The forbidden gap is 0 eV for CsBi₂, 3.5 eV for CsTi0.5W1.5O6, 2.02 eV for Cs₂FeP₂Se₆ and 3.91 eV for CsPb2Cl1.77Br3.23.